YGe
Forbidden gap: 0 eV

Zn₂GeO₄
Forbidden gap: 4.68 eV

Ge₃₀P₁₆Te₈
Forbidden gap: 0.62 eV

URhGe
Forbidden gap: 0 eV

Zr₅Ge₃
Forbidden gap: 0 eV

Pb0.88Ge0.12Se
Forbidden gap: 0.28 eV